Ga0.90In0.10Se
Bandgap: 1.92 eV

Bi₂Ga₄O₉
Bandgap: 2.75 eV